Band gap
- Ga0.878In0.122As0.113Sb0.887: 0.58 eV
- FeGa5U: 0 eV
- Ga2Se3 (sphalerite): 1.98 eV
- TlGaSn2Se6: 1.86 eV
- UCoGa: 0 eV
- FeGa2.724Al0.276: 0.42 eV